Reported measurements

- CsCl (Pm-3m, 300 K): elastic constant C11 (experimental) 37 GPa
- HgBr (I4/mmm): elastic constant C11 (experimental) 16 GPa
- Os (P63/mmc, 300 K): elastic constant C11 (experimental) 750 GPa
- SrClF (P4/nmm): elastic constant C11 (experimental) 94 GPa
- CdS (P63mc): elastic constant C11 (experimental) 84 GPa
- LiNbO3 (R3c, 296 K): elastic constant C11 (experimental) 199 GPa
- Al0.995Fe0.005HO2 (Pnma): elastic constant C11 (experimental) 334 GPa
- SiO2 (P3221, 296 K): elastic constant C11 (experimental) 87 GPa
- NiF2 (P42/mnm, 300 K): elastic constant C11 (experimental) 145 GPa
- CsP(HO2)2 (P21/m): elastic constant C11 (experimental) 29 GPa
- MgO (Fm-3m, 300 K): elastic constant C11 (experimental) 298 GPa
- AuZn (Pm-3m): elastic constant C11 (experimental) 147 GPa
- Mg2SiO4 (Imma): elastic constant C11 (experimental) 370 GPa
- Dy2Ti2O7 (Fd-3m, cubic pyrochlore, 1.3 K): elastic constant C11 (experimental) 355 GPa
- AgAu (Fm-3m): elastic constant C11 (experimental) 148 GPa